What is the band gap of Ba0.75Sr1.25ZnWO6? It is 3.58 eV. What is the band gap of BaSn3? It has none, as it is a metal. Ba3GeO is a semiconductor. Its band gap is approximately 0.58 eV. The band gap of BaRh2P2 is 0 eV, as it is metallic. BaGeOS2 possesses a band gap of 4.43 eV. BaRh2 is a metal, with no band gap. BaCr2As2 is a metal (Eg = 0 eV). BaZnSnSe4 is characterized by a band gap of about 1.88 eV. Take the band gap of barium indate to be around 2.94 eV. For Ba2WO5, Eg = 3.9 eV.